compound	value (measured) [nm per unit x]
TiO2 (P42/mnm, powder): Slope da/dx of the a lattice constant of rutile Ti1-xGexO2 with Ge fraction x, for x from 0 to 0.23; negative means that a shrinks from 0.4595 nm as Ge replaces Ti	-0.0162